La5Ti2AgS5O7
Gap: 2.2 eV

MgDy2S4
Gap: 2.38 eV

KBiS2 (alloy)
Gap: 1.23 eV

Cs2HgGe3S8
Gap: 3.27 eV

EuZrS3
Gap: 1.09 eV

CuIn5S8
Gap: 1.3 eV